Values from experiment

formula & method & value [× 10⁻⁶ per atm] \\
\hline
Cu (Fm-3m, polycrystal, 273 K): relative decrease of a wire's resistivity per atmosphere of hydrostatic pressure (positive means that it falls), at low pressure and 0 °C, corrected for the change of dimensions & experiment & 2.2 \\
Pt (Fm-3m, polycrystal, 289 K): relative change of a wire's resistivity per atmosphere of hydrostatic pressure (negative means that it falls), up to 850 atm at 16 °C, corrected for the change of dimensions & experiment & -1.97 \\